| Material | Eg (eV) |
|---|---|
| Cu0.8Ag0.2In5S8 | 1.34 |
| InCuSnS₄ | 1.52 |
| Ba₂InSbSe₅ | 1.92 |
| Cd(InTe₂)₂ | 1.15 |